Take the energy gap of Pb10Ag3Sb11S28 to be around 1.39 eV.

KCuLa2S6 is a semiconductor whose energy gap is 2.4 eV.